Pb2P2S6's gap is about 2.57 eV.

Pb0.9Cd0.1I2 exhibits a gap of approximately 2.4 eV.

For SrPbO3, the gap is approximately 1.76 eV.

The valence and conduction bands of RbPb2Cl2Br3 are separated by 3.62 eV.